compound, source, unit cell
Na2CuC2O6 (P21/c), lab-measured, 11.61 Å³ per atom
NbN (P-6m2), lab-measured, "a = 2.94 Å, c = 2.79 Å, 10.44 Å³ per atom"
SrI2 (Pbca), lab-measured, "a = 7.9 Å, b = 15.22 Å, c = 8.22 Å, 41.18 Å³ per atom"
Al0.88Sc0.12N (P63mc), lab-measured, "a = 3.172 Å, c = 5 Å"
"Fe2AlB2 (Cmmm, powder)", lab-measured, "a = 2.926 Å, b = 11.032 Å, c = 2.868 Å"
Mg2GeO4 (Pnma), lab-measured, "a = 10.304 Å, b = 6.032 Å, c = 4.913 Å"
"YCrO3 (Pnma, powder)", lab-measured, "a = 5.521 Å, b = 7.532 Å, c = 5.24 Å"
Ag4P2S7 (C2/c), lab-measured, 21.02 Å³ per atom
CuPd (Pm-3m), lab-measured, "a = 2.988 Å, 13.34 Å³ per atom"
"C2H5O3Re (P21/c, 150 K)", lab-measured, a = 6.421 Å
"NaAlSi2O6 (C2/c, 259 K)", lab-measured, 10.05 Å³ per atom
"MnTe (P63/mmc, powder, hexagonal alpha (NiAs type))", lab-measured, a = 4.148 Å
"Ba2ZnReO6 (Fm-3m, powder, 295 K)", lab-measured, a = 8.115 Å
CsZnVF6 (Fd-3m), lab-measured, a = 10.415 Å
La2Si3Rh (P63/mmc), lab-measured, "a = 8.233 Å, c = 8.594 Å"
BaSr2Sc2Cu2S2O5 (I4/mmm), lab-measured, a = 4.096 Å
"C6H6O2N2S (C2/c, 293 K)", lab-measured, 10.78 Å³ per atom
CoGa2O4 (Fd-3m), lab-measured, a = 8.328 Å
"Zn0.9382Cd0.0618S (F-43m, 298 K)", lab-measured, a = 5.435 Å
LiMnO2 (Pmmn), lab-measured, "a = 2.804 Å, b = 4.576 Å, c = 5.758 Å, 9.24 Å³ per atom"
CsMgAlF6 (Fd-3m), lab-measured, a = 10.04 Å
"FePO4 (P3121, powder)", lab-measured, "a = 5.038 Å, c = 11.25 Å"
SrAgAs (P63/mmc), lab-measured, "a = 4.529 Å, c = 8.291 Å, 24.55 Å³ per atom"
"Nb4NiS8 (P63/mmc, 294 K)", lab-measured, "a = 6.629 Å, c = 11.825 Å"
"GdCrO4 (I41/a, powder)", lab-measured, "a = 5.05 Å, c = 11.453 Å"
Cs3(Cu4Se3)2 (C2/m), lab-measured, "a = 19.076 Å, b = 4.078 Å, c = 10.449 Å"
LiNdP4O12 (C2/c), lab-measured, 12.70 Å³ per atom
"Co1.4Fe1.6Si (Fm-3m, 295 K)", lab-measured, a = 5.64 Å
MnNi3 (Pm-3m), lab-measured, a = 3.585 Å
SrSn (Cmcm), lab-measured, "a = 5.064 Å, b = 12.04 Å, c = 4.494 Å, 34.25 Å³ per atom"
ZrTe (P63/mmc), lab-measured, "a = 3.953 Å, c = 6.647 Å, 22.49 Å³ per atom"
CeTe3 (Cmcm), lab-measured, c = 4.385 Å